LaBiSSeO
Energy gap: 0.5 eV

Bi₂ClIO₂
Energy gap: 1.86 eV

bismuth tin oxide
Energy gap: 2.75 eV

Cs₂BiAgCl₆
Energy gap: 2.77 eV